| Material | Eg (eV) |
|---|---|
| Ca3B6Rh8 | 0 |
| MoC0.5B0.5 | 0 |